| Material | $E_g$ (eV) |
|---|---|
| Cu2MgSnS4 | 1.6 |
| Cu2ZnSn0.5Si0.5S4 | 1.7 |
| CuAlGaO4 | 1.87 |
| CsCuTeS3 | 2.15 |
| Cu3TbS3 | 1.62 |
| CuB2O4 | 4.0 |